The band gap is 4.02 eV for calcium pyroantimonate (Ca2Sb2O7), 0 eV for CaMnBi2, 2.82 eV for Ca4Bi6O13, 0 eV for Ca5C60, 0.17 eV for CaAs3 and 3.5 eV for calcium titanate.